ZnSiP2 exhibits a bandgap of 2.1 eV. Consider Ca6SiGeO2, which has a bandgap of 0.84 eV.